compound	unit cell (measured)
Cs2HgB9Se9 (P-1)	24.6 Å³ per atom
CaRh2P2 (I4/mmm, ThCr2Si2-type collapsed tetragonal)	a = 4.02 Å, c = 9.65 Å
BaNiO3 (P63mc)	a = 5.63 Å, c = 4.81 Å, 13.2 Å³ per atom
Ti(Bi3O5)4 (I23, polycrystal, 295 K)	a = 10.17 Å
LiAg2P3H2O10 (P-1)	12.0 Å³ per atom
Cd0.73Mn0.27Te (F-43m)	a = 6.46 Å
Hf0.202Zr0.798SiO4 (I41/amd)	a = 6.58 Å, c = 5.96 Å
RhSe (P63/mmc)	a = 3.65 Å, c = 5.53 Å, 16.0 Å³ per atom
UH14C3S2N2O11 (P2/c, 150 K)	9.5 Å³ per atom
C6H7O3F (P212121, 150 K)	a = 6.36 Å, b = 9.21 Å, c = 10.16 Å, 8.8 Å³ per atom
K3BaCu7S6 (C2/m, 100 K)	21.4 Å³ per atom
Sr5P3BrO12 (P63/m, 293 K)	a = 9.97 Å, c = 7.21 Å, 14.8 Å³ per atom
KTa0.91Nb0.09O3 (Pm-3m)	a = 3.99 Å
Fe3C (Pnma, 60 K)	a = 5.08 Å, b = 6.74 Å, c = 4.51 Å, 9.7 Å³ per atom
Eu5Bi3 (P63/mcm)	a = 9.56 Å, c = 7.33 Å, 36.2 Å³ per atom
CdH7C3NO6 (Pna21, 350 K)	a = 7 Å, b = 9.51 Å, c = 10.9 Å, 10.1 Å³ per atom
PuNi2 (Fd-3m)	a = 7.16 Å, 15.3 Å³ per atom
Na5H7Se4O18 (P-1)	11.9 Å³ per atom
NaCr(SiO3)2 (C2/c)	a = 9.57 Å, b = 8.71 Å, c = 5.27 Å
DySi2Au2 (I4/mmm)	a = 4.22 Å, c = 10.15 Å, 18.1 Å³ per atom
Na0.5Bi0.5Mo0.5W0.5O4 (I41/a, ceramic, tetragonal scheelite)	a = 5.28 Å, c = 11.55 Å
C8H6O (P21/c, 296 K)	9.7 Å³ per atom
OsP2 (Pnnm)	a = 5.1 Å, b = 5.9 Å, c = 2.92 Å
ZrW2O8 (P213)	a = 9.15 Å, 17.4 Å³ per atom